Hg0.8Cd0.2Te's gap is about 0.17 eV.

SrCd2P2 has a gap of approximately 1.29 eV.

With a gap of 1.43 eV, Cd5Te4Se is a semiconductor.

Na6CdS4 has a 2.92 eV gap.